It takes 1.45 eV to lift an electron across the bandgap of CuSe₂Cl.

La₂Co₂Se₂O₃ is a semiconductor. Its bandgap is around 1.4 eV.

Li0.5Ag0.5GaSe2 has a 2.2 eV bandgap.

For SbSeI, Eg = 1.7 eV.

Cu₂BaSnSe₂S₂'s bandgap is approximately 1.63 eV.

The accepted value for the bandgap of CdSe is 1.74 eV.